CsDyZnS₃
Band-gap energy: 3.84 eV

tantalum trisulfide (TaS₃)
Band-gap energy: 0.14 eV

Ba3Sc0.5In1.5O5Cu2S2
Band-gap energy: 2.09 eV

BaMnSnS₄
Band-gap energy: 1.9 eV